Consider NaCu₅S₃, which has a band gap of approximately 0.49 eV. Take the band gap of KSnAsS₅ to be 2.11 eV. Ho₃GaS₆ is a wide-gap material whose band gap is around 3.03 eV. The accepted value for the band gap of MoWS₄ is about 1.4 eV. TlMo₆S₈ is a metallic conductor, and has no band gap. Scandium monosulphide (ScS) has no band gap: it is a metal. With a band gap of 3.52 eV, Sr₂ZnSn₂OS₆ is a wide-gap material. Ba3In2O5Cu2S0.5Se1.5 exhibits a band gap of approximately 1.44 eV. Zn₅In₂S₈ is a semiconductor. Its band gap is 2.84 eV. Antimony sulfide has a 1.7 eV band gap.